Band-gap energy
- K₂SrTa₂O₇: 3.8 eV
- CsTaN₂: 2.2 eV
- cadmium pyrotantalate: 3.35 eV
- copper tantalum selenide (Cu₃TaSe₄): 2.35 eV
- SBT (SrBi₂Ta₂O₉): 4.0 eV
- RbTaGeS₅: 1.92 eV